Tl₄Sn₅S₁₂
Gap: 1.51 eV

Ba3Sn0.87Bi2.13Se8
Gap: 0.79 eV